| Crystal | Band gap (eV) |
|---|---|
| Ba3In2Cu2S2O5 | 1.77 |
| CuInS0.8Se1.2 | 1.09 |
| Cu2I2Se6 | 1.95 |
| CsCe2CuSe4 | 1.55 |
| BaCu2Ge0.3Sn0.7Se4 | 1.57 |
| Li2CuMo2O8 | 1.54 |